Table 8. Energy gap of some solids
Material	$E_g$ (eV)
Ta	0
PbTa₄O₁₁	3.8
PtTa	0
TbB₁₂	0